Cs2SnBr4.25Cl1.75 has a 3.33 eV band gap. Consider Rb3Sb2Br9, which has a band gap of 2.48 eV. Take the band gap of Nb3Br8 to be approximately 0.37 eV. How wide is the band gap in CsBr? It's approximately 7.3 eV. C16H22Br6F2N2Sn is a semiconductor with a band gap of 2.58 eV. Consider Tl2TeBr6, which has a band gap of about 2.06 eV.